Values from experiment

C5Cl4 (P21/c, 100 K) by measurement -> unit cell 17.48 Å³ per atom
AgPS3 (C2/m) by measurement -> unit cell a = 11.21 Å, b = 6.998 Å
H8C4N2O (P21/c, 298 K) by measurement -> unit cell 8.39 Å³ per atom
K2CuPbN6O12 (Fm-3) by measurement -> unit cell a = 10.65 Å, 13.73 Å³ per atom